It takes 4.9 eV to lift an electron across the energy gap of BaYSi4N7. The valence and conduction bands of YMoB4 are separated by 0.28 eV. For Y2Fe14B, the energy gap is zero. The accepted value for the energy gap of Xe is 9.3 eV.